{"formula": "MgNi3B2 (P6422, powder)", "source": "measured", "unit cell": "a = 4.88 Å, c = 8.788 Å"}
{"formula": "SbF3 (Ama2)", "source": "measured", "unit cell": "a = 7.26 Å, b = 7.46 Å, c = 4.95 Å"}
{"formula": "Ba2HfF8 (Pnma, 301 K)", "source": "measured", "unit cell": "b = 5.609 Å"}
{"formula": "SmRhIn (P-62m)", "source": "measured", "unit cell": "a = 7.509 Å, c = 3.975 Å"}
{"formula": "BaZnSbF (P4/nmm, powder, 295 K)", "source": "measured", "unit cell": "a = 4.436 Å"}
{"formula": "NaNb3Te4O16 (P21/m)", "source": "measured", "unit cell": "14.08 Å³ per atom"}
{"formula": "HoMnGa (P-62m)", "source": "measured", "unit cell": "a = 7.027 Å, c = 4.281 Å, 20.34 Å³ per atom"}
{"formula": "CaP4H28C8N2O14 (P21/c, 295 K)", "source": "measured", "unit cell": "9.27 Å³ per atom"}
{"formula": "YB12 (Fm-3m)", "source": "measured", "unit cell": "a = 7.5 Å, 8.11 Å³ per atom"}
{"formula": "Nd0.6Gd0.4AlO3 (Pnma, 295 K)", "source": "measured", "unit cell": "a = 5.292 Å"}
{"formula": "Ti4Al2CN (P63/mmc)", "source": "measured", "unit cell": "a = 3.023 Å, c = 13.61 Å"}
{"formula": "Cs2AgFeCl6 (Fm-3m, powder, 295 K)", "source": "measured", "unit cell": "a = 10.27 Å"}
{"formula": "HgSb4S8 (C2/c)", "source": "measured", "unit cell": "24.06 Å³ per atom"}
{"formula": "EuMg3SiN4 (I41/a, 293 K)", "source": "measured", "unit cell": "a = 11.511 Å, c = 13.552 Å, 12.47 Å³ per atom"}
{"formula": "TaO2F (Pm-3m)", "source": "measured", "unit cell": "a = 3.897 Å"}
{"formula": "C18H8F6N2O2 (Iba2, 100 K)", "source": "measured", "unit cell": "c = 12.63 Å"}